- CrTe (P63/mmc, nanostructure, 30 nm): Ferromagnetic Curie temperature of freestanding (0001) CrTe nanosheets mainly 20-40 nm thick; the bulk crystal gave about 343 K by the same method: value (experimental) 367 K
- Ca3AsN (Pnma, powder): Temperature of the phase transition attributed to the change from the orthorhombic to the cubic antiperovskite on heating, with all As replaced by P (Ca3PN, x = 1); it is higher than the 1025 K of unsubstituted Ca3AsN in the same study. Seen in magnetic susceptibility, not confirmed by diffraction: value (experimental) 1070 K
- Te2Mo (P21/m): Temperature below which muons precess spontaneously in MoTe2 in the trigonal prismatic 2H form (instead of P21/m); read by the authors as long-range static magnetic order in about 40% of the sample, promoted by native defects and not a property of the perfect crystal (later work ascribes the signal to the muon itself): value (experimental) 40 K
- MnCo2Si (Fm-3m, polycrystal): Ferromagnetic Curie temperature with 10% of the Co replaced by Ir (Co1.8Ir0.2MnSi), against 1008 K undoped: value (experimental) 943 K
- Sr2FeMoO6 (I4/m, polycrystal): Curie temperature (ferrimagnetic order) of Sr2FeMoO6 with 10% of the Mo replaced by Nb, the highest in a series from 0 to 30% Nb; it is lower at 20% and 30% Nb: value (experimental) 380 K
- MnCoGe (P63/mmc, powder): Temperature at which orthorhombic Pnma transforms to hexagonal P63/mmc on heating, with 40% of Co replaced by Ni; down from 370 K at 14% Ni: value (experimental) 299 K
- CoB (Pnma): Ferromagnetic Curie temperature of FeB-type MnB, the end of the Co1-xMnxB series with all Co replaced by Mn: value (experimental) 567 K
- InCuS2 (I-42d): Order-disorder temperature of bulk CuInS2: on heating above it, the chalcopyrite order of Cu and In gives way to the cation-disordered zincblende (sphalerite) structure, which lasts up to 1318 K: value (experimental) 1253 K
- CrSiTe3 (R-3): Ferromagnetic Curie temperature of undoped CrSiTe3, from magnetisation in 0.1 T along c (reference for Ge substitution on the Si site): value (experimental) 33 K
- Zr(MnSn)6 (P6/mmm, powder): Néel temperature (antiferromagnetic order) of ZrMn6Sn5.8In0.2, with In in place of 3.3% of the Sn; 580 K without In: value (experimental) 560 K
- Hf (P63/mmc): hcp-to-bcc transformation temperature of Hf containing 3.12 wt% (5.9 at.%) Zr, on rapid heating: value (experimental) 2012 K
- Eu(ZnP)2 (P-3m1): Néel temperature (antiferromagnetic order of the Eu moments) with all P replaced by As, EuZn2As2, the x = 1 end of EuZn2(P1-xAsx)2; lower than the 23 K of EuZn2P2 (x = 0): value (experimental) 19 K